Take the band gap of CaMnO3 to be around 1.55 eV.

With a band gap of around 1.91 eV, KV3O8 is a semiconductor.

Y3Fe5O12 is a semiconductor with a band gap of 2.8 eV.

SmInO3 (Eg = 4.12 eV) is a wide-gap material.

Ba3Sc1.5In0.5O5Cu2S2 is a semiconductor. Its band gap is 2.8 eV.

The band gap of SmTaO4 is approximately 3.68 eV.